The band gap is 1.25 eV for RuS1.90 and 2.33 eV for Pb3.0SBr2.6I1.5.